The conduction band of zirconium trisulfide (ZrS3) lies around 2.1 eV above its valence band.

Zr0.8Ti0.2S3 is a semiconductor with a band gap of about 1.65 eV.

Ni5Zr is metallic, so its band gap is 0 eV.

Ti0.75Zr0.25 is metallic, so its band gap is 0 eV.